How wide is the band gap in HoNiSb? It's about 0.15 eV.

YNiBC has a band gap of 0 eV. It is a metal.